PtBiSe is a metal, with no energy gap.

PtTh is a metal, with no energy gap.

What is the energy gap of PtTe? It has none, as it is a metal.

For PuPt2, the energy gap is zero.

Al2Pt is a metal (E_g = 0 eV).

What is the energy gap of NiPtSi? It has none, as it is a metal.